For Mo3Pt, the bandgap is zero.

Mn is a metal ($E_g$ = 0 eV).

Mn15Si26 has a 0.7 eV bandgap.

Mn3Ga is a metal ($E_g$ = 0 eV).